With a band gap of about 2.8 eV, tungsten dichloride dioxide (WO2Cl2) is a semiconductor. What is the band gap of Hg2Cl2? It is approximately 3.5 eV. What is the band gap of silver(I) chloride? It is 3.2 eV. KBa2SnS4Cl is known to have a band gap of 2.3 eV.